The bandgap of BaFe2S3 (0.16 eV) is narrower than that of KBiFe2O5 (1.6 eV).

Going from Fe2TiO5 to AlF3, the bandgap rises from 2.2 eV to 11.0 eV.

KF is known to have a bandgap of 10.8 eV.

Hg3TaF6 is a metal, with no bandgap.